- GeO2 (P3221, powder): Pressure slope of the frequency of the 164 cm-1 E Raman mode of quartz-type GeO2 (positive = stiffens under compression): value (lab-measured) 1.2 cm-1/GPa
- Cd(GaS2)2 (I-4, 295 K): Zero-pressure slope with hydrostatic pressure of the B Raman mode at 83.5 cm-1, linear term of a quadratic fit; positive means stiffening on compression: value (lab-measured) 0.5 cm-1/GPa
- C10H8 (P21/c, 295 K): Pressure coefficient dν/dP of the intermolecular Raman mode at 45.3 cm-1 (ambient); positive = stiffens under hydrostatic pressure; the shift becomes sublinear at higher pressure: value (lab-measured) 23.6 cm-1/GPa
- Mg0.2Zn0.8O (P63mc, wurtzite): LO mode pressure coefficient: value (lab-measured) 4.9 cm-1/GPa
- CdAl2S4 (I-4, 295 K): Linear pressure coefficient dω/dP at zero pressure (quadratic fit) of the highest transverse optical mode, B(TO) at 446.9 cm-1; positive means it stiffens under hydrostatic compression: value (lab-measured) 8.7 cm-1/GPa
- InN (P63mc, film, 295 K): Slope of the E1(TO) zone-centre phonon frequency (477.8 cm-1 at zero pressure) with hydrostatic pressure, linear fit below 8 GPa (positive: stiffens on compression): value (lab-measured) 4.92 cm-1/GPa
- CoF2 (P42/mnm, rutile, 300 K): Eg: value (lab-measured) 5 cm-1/GPa
- Zn0.84Fe0.16Se (F-43m, zinc-blende, 298 K): LO, linear term at zero pressure: value (lab-measured) 3.37 cm-1/GPa